{"formula": "CuI (F-43m, 80 K)", "source": "experimental", "highest zone-centre phonon [cm⁻¹]": 133}
{"formula": "CeH3(CO2)3 (R3m, nanostructure)", "source": "experimental", "highest zone-centre phonon [cm⁻¹]": 2910}
{"formula": "LiSr3Fe(CN)3 (P63/m)", "source": "experimental", "highest zone-centre phonon [cm⁻¹]": 1581}
{"formula": "HgSe (F-43m)", "source": "experimental", "highest zone-centre phonon [cm⁻¹]": 132}
{"formula": "Cu4O3 (I41/amd, film)", "source": "experimental", "highest zone-centre phonon [cm⁻¹]": 651}
{"formula": "Co(HO)2 (P-3m1, powder, 295 K)", "source": "experimental", "highest zone-centre phonon [cm⁻¹]": 3630}
{"formula": "K2SiF6 (Fm-3m, powder)", "source": "experimental", "highest zone-centre phonon [cm⁻¹]": 740}
{"formula": "GdInO3 (P63cm, powder)", "source": "experimental", "highest zone-centre phonon [cm⁻¹]": 607}